Band gap
- Cu2WS4: 2.1 eV
- Li4WO5: 4.0 eV
- LaWN3: 1.2 eV
- Ag2WO4: 3.21 eV
- Tc3W2: 0 eV
- CsMg0.25W1.75O6: 3.5 eV